Values from experiment

| composition | value [pm], experimental |
|---|---|
| Ba(FeAs)2 (I4/mmm): Fe-P bond length in BaFe2As2 with 76% of the As replaced by P (the Fe-As bond in the undoped crystal is 239.82 pm) | 226 |
| Pt (Fm-3m, nanostructure): (111) plane spacing of fcc Pt-Co nanoparticles with 51 at.% Co (Pt:Co = 0.96), contracted from 227 pm in pure Pt nanoparticles of the same study | 217 |